Rb2AgPS4 (Eg = 2.6 eV) is a semiconductor. Another example is Cd4P2Cl3, with a band gap of approximately 2.21 eV. La(FeP)2 is a metal, with no band gap. OsSi2 has a band gap of approximately 1.4 eV. The band gap of OsNb3 is 0 eV, as it is metallic. OsBe2 is a metal, with no band gap.